DyAl3(BO3)4 (R32, 100 K) | experimental | unit cell a = 9.294 Å, c = 7.235 Å
Ir2Ge3Te3 (Im-3, 295 K) | experimental | unit cell a = 8.956 Å
TbNiGe (Pnma, 293 K) | experimental | unit cell c = 7.295 Å
K2TiI6O18 (R-3, 296 K) | experimental | unit cell a = 11.27 Å, c = 11.351 Å, 15.42 Å³ per atom
LiScS2 (R-3m, powder) | experimental | unit cell a = 3.687 Å
CdNb2O6 (Pbcn, powder) | experimental | unit cell c = 5.142 Å
NdBRh3 (Pm-3m) | experimental | unit cell a = 4.21 Å, 14.92 Å³ per atom
Tl2O3 (I213) | experimental | unit cell a = 10.57 Å, 14.76 Å³ per atom
Ba3NbGa3(SiO7)2 (P321, 296 K) | experimental | unit cell a = 8.511 Å, c = 5.194 Å
CeI3O9 (P21/c, 290 K) | experimental | unit cell 15.64 Å³ per atom
Tb3NiGaS7 (P63, powder) | experimental | unit cell c = 6.076 Å
PbSe (Fm-3m) | experimental | unit cell a = 6.126 Å
H12PdC4S2Cl2 (P21/c, 98 K) | experimental | unit cell 11.42 Å³ per atom
Cu2HgI4 (P-42m) | experimental | unit cell a = 6.08 Å, c = 6.135 Å, 32.40 Å³ per atom
NaTcO4 (I41/a, powder) | experimental | unit cell a = 5.342 Å, c = 11.874 Å
InPS4 (I-4) | experimental | unit cell a = 5.6 Å, c = 9.02 Å